Values from experiment

ZrFe2 (Fd-3m, 4.2 K) by measurement -> saturation moment per atom 1.047 μB
Co3(SnS)2 (R-3m, powder) by measurement -> saturation moment per atom 0.1243 μB
Ba3LaCoReWO12 (R-3m, 1.8 K) by measurement -> saturation moment per atom 0.1 μB
Fe3Si (Fm-3m, film, 1.5 nm, (001) face, 10 K) by measurement -> saturation moment per atom 1.226 μB